Table 5. Band gap of some solids
Material	E_g (eV)
BiBr	0.22
Mg3Sb1.5Bi0.5	0.28
TlBiS2	0.4
CoBi	0